PbTe0.55Se0.35S0.1
Bandgap: 0.32 eV

Sb2Te3
Bandgap: 0.3 eV

K2Cd3Te4
Bandgap: 2.26 eV

CuTe2I
Bandgap: 1.2 eV

ZrGeTe4
Bandgap: 0.5 eV

Ge8Sb2Te11
Bandgap: 0.58 eV

Sr2NiTeO6
Bandgap: 3.71 eV

Cd0.9766Zn0.0234Te
Bandgap: 1.51 eV

Cd0.95Mn0.05Te
Bandgap: 1.66 eV

InTe
Bandgap: 0.22 eV